Forbidden gap
- Ho₄O₄Se₃: 1.34 eV
- K₂PtI₆: 1.36 eV